Experimental results

## PrCo2Ge2 (I4/mmm, of the Pr moments, in an incommensurate pattern, sinusoidally modulated along c, by neutron diffraction, at low temperature, for Pr)
Experimental results
magnetic order: antiferromagnetic

## PrB6 (Pm-3m, with k = (1/4, 1/4, 1/2), at 1.74 K, by neutron diffraction, on single crystals and polycrystals)
Experimental results
magnetic order: antiferromagnetic

## Mn5SiB2 (I4/mcm, on a polycrystal)
Experimental results
magnetic order: ferromagnetic

## PrPd2Ge2 (I4/mmm, ThCr2Si2-type tetragonal)
Experimental results
magnetic order: antiferromagnetic

## EuIrSi3 (I4mm, of the Eu moments, in a commensurate pattern, at 4.2 K, by magnetisation and Mössbauer spectroscopy, on a polycrystal, for Eu)
Experimental results
magnetic order: antiferromagnetic

## Mn3Ta2O8 (I41/a, powder, tetragonal anion-deficient fluorite-related)
Experimental results
magnetic order: antiferromagnetic

## TbNi2B2C (I4/mmm, body-centred tetragonal LuNi2B2C type)
Experimental results
magnetic order: antiferromagnetic

## EuGaPt (Pnma, at low temperature)
Experimental results
magnetic order: ferromagnetic

## GdRu2 (P63/mmc, powder, hexagonal Laves)
Experimental results
magnetic order: ferromagnetic

## GeNdSc (I4/mmm, by neutron diffraction, on a powder, at low temperature)
Experimental results
magnetic order: ferromagnetic

## Mn3NiN (Pm-3m, of the Mn moments, in a triangular pattern within the (111) planes, by neutron diffraction, on a powder, for Mn)
Experimental results
magnetic order: antiferromagnetic

## NiC2(SN)2 (C2/m, with ferromagnetic layers stacked antiferromagnetically, at 1.5 K, by neutron diffraction, on a powder)
Experimental results
magnetic order: antiferromagnetic

## Tb2Ni3Si5 (Ibam, of the Tb moments, at low temperature, for Tb)
Experimental results
magnetic order: antiferromagnetic

## Eu3Ge5 (Cmcm, by magnetic susceptibility)
Experimental results
magnetic order: antiferromagnetic

## TiFe (Pm-3m)
Experimental results
magnetic order: none

## TbCrO4 (I41/amd, at low temperature)
Experimental results
magnetic order: ferromagnetic

## La2ZnIrO6 (P21/c, powder, monoclinic double perovskite, 1.8 K)
Experimental results
magnetic order: antiferromagnetic

## Co (Fm-3m, at 667 K and above, from the spontaneous magnetisation, on a polycrystal)
Experimental results
magnetic order: ferromagnetic

## TlFeS2 (C2/m, collinear, by magnetic susceptibility, on a single crystal, at low temperature)
Experimental results
magnetic order: antiferromagnetic

## Gd2SO2 (P-3m1, by magnetisation, on a polycrystal, at low temperature)
Experimental results
magnetic order: antiferromagnetic

## PrAu2Ge2 (I4/mmm, ThCr2Si2-type tetragonal)
Experimental results
magnetic order: antiferromagnetic

## PrNi (Cmcm, of the Pr moments, by magnetisation and AC susceptibility, on a single crystal, at low temperature, for Pr)
Experimental results
magnetic order: ferromagnetic

## TbSi2Rh2 (I4/mmm, of the Tb moments, with ferromagnetic sheets normal to c coupled antiferromagnetically, at low temperature, for Tb)
Experimental results
magnetic order: antiferromagnetic

## LuCrO4 (I41/amd, down to 1.8 K, by magnetic susceptibility)
Experimental results
magnetic order: antiferromagnetic

## EuIr2Si2 (I4/mmm)
Experimental results
magnetic order: none

## GdB6 (Pm-3m, at low temperature)
Experimental results
magnetic order: antiferromagnetic

## Pr (Fm-3m, by magnetic susceptibility)
Experimental results
magnetic order: ferromagnetic

## Nd2Mo2O7 (Fd-3m, pyrochlore, 1.6 K)
Experimental results
magnetic order: ferrimagnetic

## DyGeRh (Pnma, down to 1.8 K, by magnetic susceptibility, on a polycrystal)
Experimental results
magnetic order: antiferromagnetic

## MnSb (P63/mmc)
Experimental results
magnetic order: ferromagnetic

## HfCo2Sn (Fm-3m, at 2 K, by magnetometry, on a polycrystal)
Experimental results
magnetic order: ferromagnetic

## CeCuGa3 (I4mm, of the Ce moments, a longitudinal spin-density wave with k = (0.148, 0.148, 0), at 1.7 K, by neutron diffraction, on a powder, for Ce)
Experimental results
magnetic order: antiferromagnetic